| Material | Band gap (eV) |
|---|---|
| ThP | 0 |
| CdP2 | 2.02 |
| ScV0.5P0.5O4 | 3.46 |
| TaP | 0 |